For NaSb3F10, the bandgap is 5.0 eV.

NdSF (E_g = 2.6 eV) is a semiconductor.

It takes about 0.9 eV to lift an electron across the bandgap of BaFMgBi.

AlF3 has a 11.0 eV bandgap.

E_g(RbF) = 10.3 eV.

The conduction band of AgF lies around 2.8 eV above its valence band.

For NaF, E_g = 11.5 eV.

PbSnF4 is a wide-gap material. Its bandgap is about 3.5 eV.

Going from SmSF to ThNF, the bandgap rises from 2.53 eV to 3.0 eV.